Experimental results

formula	value (measured) [nm]
LiNbO3 (R3c): Wavelength of the UV absorption edge (where absorption reaches 20 cm-1) of congruent LiTaO3 (all Nb replaced by Ta)	275.5
SrTiO3 (Pm-3m, powder): Wavelength of the visible absorption edge of SrTiO3 with 0.2% Ir4+ on the Ti site (not the Sr site), assigned to excitation from the valence band to the empty in-gap Ir4+ level; it lies at lower energy than the host's own edge	580
Cs2SnCl6 (Fm-3m, powder): Long-wavelength limit of the absorption bands (280-450 nm, Te4+ 5s2 to 5s5p) that percent-level Te on the Sn site adds to Cs2SnCl6; absorption extends to longer wavelength (lower energy) than the undoped crystal's edge at about 315 nm	450